NiAl is a metal (Eg = 0 eV). The band gap of K(NiS)₂ is 0 eV, as it is metallic. SrNi₂Ge₂ is a metal, with no band gap. The valence and conduction bands of CsNiCl₃ are separated by 3.51 eV.